For SrPt2, the band gap is zero.

Strontium orthovanadate's band gap is about 3.75 eV.

SrCuO2 has a 1.42 eV band gap.

SrZnSnS4 has a band gap of 2.83 eV.

SrCuSF's band gap is about 3.1 eV.

Consider Li2SrGeS4, which has a band gap of around 3.75 eV.